Table 1. Bandgap of some solids
Material	$E_g$ (eV)
Cs3AuP2Se8	2.24
copper tantalum selenide (Cu3TaSe4)	2.35
Cu2I2Se6	1.95
Tl4GeSe4	1.6